| Crystal | $E_g$ (eV) |
|---|---|
| Cu2BaSnSe2S2 | 1.63 |
| Cu3YS3 | 1.78 |
| Li2In2GeS6 | 3.45 |
| CuGaS2 | 2.43 |
| Nb21S8 | 0 |
| LaS3Y | 2.0 |
| TlS | 0.9 |
| NbPbS3 | 0 |
| Ag2PbGeS4 | 1.68 |
| Sc2S3 | 2.8 |